Band gap
- CePt2Si2: 0 eV
- Cs2PtBr6: 1.88 eV